The bandgap is 2.68 eV in KCeSiS₄, against 2.4 eV in K₂Hg₃Sn₂S₈.

Potassium calcium fluoride has a 10.86 eV bandgap.

K2Mg0.5Zn2.5Se4 is a wide-gap material whose bandgap is about 3.06 eV.

The valence and conduction bands of Na₂KSb are separated by around 1.0 eV.

K₂Cu₂ThS₄ is known to have a bandgap of 2.17 eV.